La₃LuSe₆
Band gap: 1.26 eV

Pb₂Se₂O₇
Band gap: 3.49 eV

ruthenium diselenide (RuSe₂)
Band gap: 0.9 eV

Mg(ScSe₂)₂
Band gap: 2.3 eV